Laboratory data

## Mo (Im-3m, polycrystal, 1573 K): Solubility limit of Si in bcc Mo at 1300 °C, in equilibrium with Mo3Si (Si content of the bcc phase in an alloy of 20 at.% Si overall)
Measured results
value: 1.5 at.% Si